TlBr
Band gap: 2.68 eV

TlErP2Se6
Band gap: 2.13 eV